ZnLa2Se4 exhibits a band gap of 1.86 eV. LaIrGe3 has no band gap: it is a metal. What is the band gap of Na2La2Ti3O10? It is 3.5 eV. For La3AsS5Br2, E_g = 2.83 eV. The band gap is 3.33 eV in BaLa2Ti3O10, against 2.2 eV in LaSeF (P4/nmm).